Cd(LuS₂)₂
Band gap: 2.5 eV

Ba₄Ge₃S₉Cl₂
Band gap: 2.91 eV

Rh₁₇S₁₅
Band gap: 0 eV

Pd₃Ag₂S
Band gap: 0 eV